Take the band gap of Y₂Ir₂O₇ to be about 0.4 eV.

YRu₂B₂C is a metal, with no band gap.

YCu₂ has a band gap of 0 eV. It is a metal.

With a band gap of around 3.1 eV, SrY₂S₄ is a wide-gap material.